Pd0.873Ni0.127 (Fm-3m, film) was studied experimentally, and its unit cell equals a = 3.83 Å.
As measured, La3AuSnS7 (P63, 100 K) is found to have a unit cell of a = 10.4 Å, c = 6.018 Å.
MgV2O6 (C2/m) was studied experimentally, and its unit cell equals 11.28 Å³ per atom.
As measured, TiTe2 (P-3m1) is found to have a unit cell of a = 3.765 Å, c = 6.526 Å, 26.70 Å³ per atom.
As measured, SrMnO3 (P63/mmc, ceramic, 4H hexagonal perovskite, 300 K) is found to have a unit cell of a = 5.447 Å, c = 9.083 Å.
As measured, ZrSnTe (P4/nmm, 296 K) is found to have a unit cell of a = 4.06 Å, c = 8.705 Å.
As measured, Bi2O2Se (I4/mmm, tetragonal layered) is found to have a unit cell of a = 3.88 Å, c = 12.16 Å.
NaPrTe2 (Fd-3m) was studied experimentally, and its unit cell equals a = 12.855 Å, 33.19 Å³ per atom.
Cs2AgBiBr6 (I4/m, powder, tetragonal double perovskite, 30 K) was studied experimentally, and its unit cell equals a = 7.879 Å, c = 11.324 Å.
Ho3TaO7 (Cmcm, powder, 295 K) was studied experimentally, and its unit cell equals a = 7.427 Å, b = 10.489 Å, c = 7.452 Å.
HfNI (Pmmn) was studied experimentally, and its unit cell equals b = 3.694 Å, c = 9.382 Å.
SrVO3 (Pm-3m) was studied experimentally, and its unit cell equals a = 3.841 Å, 11.33 Å³ per atom.
As measured, Zr0.58Hf0.42NiSn (F-43m) is found to have a unit cell of a = 6.101 Å.
As measured, LuSi2Ru2 (I4/mmm) is found to have a unit cell of a = 4.131 Å, c = 9.411 Å, 16.06 Å³ per atom.
As measured, Cu4ClO6F (Pnma, 100 K) is found to have a unit cell of a = 11.513 Å, b = 9.153 Å, c = 6.673 Å, 14.65 Å³ per atom.
SmNiAl4Ge2 (R-3m, polycrystal) was studied experimentally, and its unit cell equals a = 4.106 Å, c = 31.055 Å.